{"formula": "FeSbO4 (P42/mnm, powder, trirutile-type tetragonal)", "source": "lab-measured", "unit cell": "a = 4.637 Å, c = 9.23 Å"}
{"formula": "Co2SiO4 (Pnma, 2 K)", "source": "lab-measured", "unit cell": "a = 10.286 Å, b = 5.987 Å, c = 4.779 Å, 10.51 Å³ per atom"}